Pr₂TeO₂ has a 2.6 eV bandgap.

PrNi₂B₂C is metallic, so its bandgap is 0 eV.